Another example is copper manganese tin selenide, with a band gap of 0.88 eV.

Consider CsCe₂CuSe₄, which has a band gap of around 1.55 eV.

What is the band gap of CuTlTe₂? It is 0.9 eV.

The band gap is 2.57 eV in CuLa₃GeS₇, against 1.44 eV in Ba3In2O5Cu2S0.5Se1.5.

CuSm₃GeS₇ is known to have a band gap of 2.29 eV.